Measurements on SiC (P63mc, 6-layer polytype, 300 K) yield an elastic constant C13 of 52 GPa.

By experiment, one obtains for CsCSN (Pnma) an elastic constant C13 of 14.8 GPa.

Measurements on LiTaO3 (R3c, at constant electric field, at about 296 K, from ultrasonic velocities, on a single crystal) yield an elastic constant C13 of 83.6 GPa.

By experiment, one obtains for GaSe (P-6m2, 295 K) an elastic constant C13 of 12 GPa.